Mg2Ge0.8Si0.2
Gap: 0.71 eV

CaMg1.42Zn0.58N2
Gap: 2.8 eV

MgAl
Gap: 0 eV

magnesium selenide (MgSe)
Gap: 4.05 eV

LaMg3
Gap: 0 eV

magnesium phosphide (Mg3P2)
Gap: 1.6 eV